Ag₂WO₄ is characterized by a band gap of 3.21 eV.

The conduction band of CsZr0.5W1.5O6 lies about 3.5 eV above its valence band.

The band gap in NaLa(WO₄)₂ amounts to about 4.07 eV.

WO₂Cl₂ and Pb₂WO₅ (C2/m) have band gaps of 2.8 and 3.9 eV, respectively.

E_g(Cs2WO1.3Cl4.7) = 1.35 eV.